Pb2.2Sn0.8O4 possesses a bandgap of 2.5 eV. Take the bandgap of SnTe to be 0.18 eV. Another example is Sr2ZnSn2OS6, with a bandgap of approximately 3.52 eV. SnSe0.87S0.1I0.03 has a bandgap of approximately 0.93 eV. The bandgap is 3.9 eV in SnCl2, against 1.8 eV in K3AgSn3Se8.